ZnGa6Pb5S15 possesses an energy gap of 2.32 eV. For Pb9Sb22S42, the energy gap is about 1.48 eV. Protactinium metal is a metallic conductor, and has no energy gap. Rb4Pb(PSe4)2 is known to have an energy gap of 2.22 eV. Another example is boron subphosphide, with an energy gap of 3.3 eV. Thallium tetrathiophosphate is a semiconductor. Its energy gap is approximately 2.2 eV.